composition, source, value [GPa]
"GeV4S8 (F-43m, powder, cubic lacunar spinel to orthorhombic Imm2, 300 K): onset of cubic F-43m to orthorhombic Imm2 transition on compression; complete at 54 GPa", lab-measured, 34
B2Mo (R-3m): Onset pressure of the R-3m to P6/mmm structural transition on room-temperature compression of MoB2 with 10% of the Mo replaced by Re; lower than the roughly 65 GPa reported earlier for undoped MoB2, lab-measured, 48
"AlHO2 (Pmn21, powder): Axial modulus K0 of the 4.24 A axis (b in both P21nm and standard Pmn21) in the 74% deuterated crystal, from a second-order Birch-Murnaghan fit to the cube of its length over 0 to 9.2 GPa; the linear compressibility is 1/(3 K0)", lab-measured, 117.3
"La3Ni2O7 (Cmcm, powder, bilayer Ruddlesden-Popper, orthorhombic Amam, 300 K): Amam to Fmmm structural transition, anomaly in reflection positions", lab-measured, 10
"In2O3 (R-3c, powder, 2000 K): Pressure above which Pnma (alpha-Gd2S3 type) In2O3 replaces the post-corundum Pbcn (Rh2O3-II type) phase, at about 2000 K", lab-measured, 40
"CoF2 (P42/mnm, rutile, 300 K): rutile to CaCl2-type (Pnnm), second order", lab-measured, 3.6
"Tl (P63/mmc, powder, 295 K): Zero-pressure bulk modulus of hcp Tl from its measured volume decrease under pressure up to 3.4 GPa at room temperature (second-order Birch-Murnaghan fit, B' fixed at 4, V0 = 28.7 A^3 per atom)", lab-measured, 31
"Sb2Se3 (Pnma, orthorhombic Pbnm): insulator to metal-like electronic transition without change of crystal structure (approximate)", lab-measured, 3
"CdS (P63mc, powder): Pressure at which wurtzite CdS begins to transform to the rock-salt structure on compression at room temperature (starts at 2.6 GPa, complete at 3.4 GPa)", lab-measured, 2.6
"VSe2 (P-3m1, powder, 295 K): Zero-pressure bulk modulus B0 describing the fall of the 1T-VSe2 cell volume with pressure up to about 12 GPa (third-order Birch-Murnaghan fit, V0 = 59.4 A^3, B0' fixed at 16.6)", lab-measured, 23.9
"W (Im-3m, 300 K): Volume compression of bcc W under pressure at room temperature: zero-pressure isothermal bulk modulus K0 = -V dP/dV (positive: the volume shrinks as pressure rises), from a Vinet fit to measured P-V data up to 33.5 GPa, with V0 = 31.71 A^3 per cell and K0' = 4.20; uncertainty 1 GPa", lab-measured, 308
"MgTiO3 (R-3): Polyhedral bulk modulus of the MgO6 octahedron, -V dP/dV of its volume, under pressures below about 10 GPa", lab-measured, 116
Li2S (Fm-3m): Approximate pressure at which Li2S changes reversibly from cubic antifluorite (Fm-3m) to orthorhombic anticotunnite (Pnma) on compression, lab-measured, 13
"CeIn3 (Pm-3m, cubic): critical pressure where the Neel temperature is driven to zero (antiferromagnetic to paramagnetic)", lab-measured, 2.5
"GaCuO2 (R-3m): Onset pressure, on compression, of the irreversible transition out of the delafossite phase, which changes the copper environment but not the gallium one", lab-measured, 24
"FePSe3 (R-3, powder): Approximate pressure at which FePSe3 undergoes a first-order volume collapse, accompanied by a high-spin to low-spin crossover of Fe2+ and a semiconductor-to-metal transition", lab-measured, 8
BaO (Fm-3m): Pressure above which compressed BaO takes the tetragonal PH4I-type (P4/nmm) structure; it is reached from rocksalt (stable from 0 to 10.0 GPa) by way of a NiAs-type phase (10.0 to 15.0 GPa), lab-measured, 15
"Ga2O3 (C2/m, nanostructure): Pressure at which free-standing 14 nm beta-Ga2O3 nanocrystals begin to transform to rhombohedral alpha-Ga2O3 on compression at room temperature (lower end of the reported 13.6-16.4 GPa; the transition extends to 39.2 GPa)", lab-measured, 13.6
"EuS (Fm-3m, NaCl-type (B1) to CsCl-type (B2)): B1 -> B2 structural transition", lab-measured, 21.5
"AlHO2 (Pmn21, powder): Axial modulus K0 of the 4.72 A screw axis (a in P21nm, c in standard Pmn21) in the 74% deuterated crystal, from a second-order Birch-Murnaghan fit to the cube of its length over 0 to 9.2 GPa; the linear compressibility is 1/(3 K0)", lab-measured, 150.5
TiH2 (I4/mmm): Pressure at or below which cubic (Fm-3m) TiH2 turns into the tetragonal I4/mmm phase on compression (an upper bound on the transition pressure), lab-measured, 0.6
"PtSe2 (P-3m1): Approximate critical pressure at which the refined structural parameters and Raman shifts of PtSe2 change their trend on compression, tentatively assigned to a crossover from a quasi-2D layered lattice to a 3D network", lab-measured, 20
"ScCuO2 (R-3m, film): Pressure, on compression, at which delafossite CuScO2 becomes unstable and an unidentified high-pressure phase first appears (reversible, about 4 GPa hysteresis; the two phases coexist up to 18 GPa)", lab-measured, 13
"NbP (I41md): Approximate hydrostatic pressure at which the A1 and upper B1 Raman modes of NbP (377 and 391 cm-1 at zero pressure), which both harden under compression, change their slope dω/dP at room temperature; no structural change, attributed to a Lifshitz transition", lab-measured, 9